| Crystal | $E_g$ (eV) |
|---|---|
| Cu3TaS4 | 2.75 |
| LaErS3 | 1.6 |
| ZnCaOS | 3.7 |
| KYGeS4 | 3.15 |
| ZrS2 | 1.68 |
| Na6CdS4 | 2.92 |